Table 3. Bandgap of some solids
Material	E_g (eV)
Na0.2K0.8AsSe2	2.07
Na₄MgSi₂Se₆	2.85
Na₂ZnSnS₄	3.1
Na₂MnGe₂Se₆	1.93
Na₃InP₂	1.37
NaF	11.5